Laboratory data

formula, source, transverse speed of sound [km/s]
Be2SiO4 (R-3), lab-measured, 5.7
"Al2SiO5 (P-1, polycrystal, 97.6% dense)", lab-measured, 5.4
"Ti3SiC2 (P63/mmc, polycrystal)", lab-measured, 5.6
"Si3N4 (Fd-3m, ceramic, cubic spinel (gamma))", lab-measured, 7.8
"LiBr (Fm-3m, at 298 K)", lab-measured, 2.1
"Pb (Fm-3m, 298 K)", lab-measured, 0.86
"Mg2Si0.44Sn0.55Bi0.01 (Fm-3m, 295 K)", lab-measured, 3.5
CoSb3 (Im-3), lab-measured, 2.6